The band gap in Zn3WN4 amounts to about 4.0 eV.

Zn4B6O13 is characterized by a band gap of 5.8 eV.

The band gap of Ni3ZnN is 0 eV, as it is metallic.

What is the band gap of YbGa5Co? It has none, as it is a metal.

Ytterbium trialuminide (YbAl3) is a metallic conductor, and has no band gap.

For YbCu2Ge2, the band gap is zero.

For MgYb2S4, Eg = 2.5 eV.

For ytterbium monosulfide (YbS), Eg = 1.0 eV.

For YbAgGe, the band gap is zero.

For YbCdSn, the band gap is zero.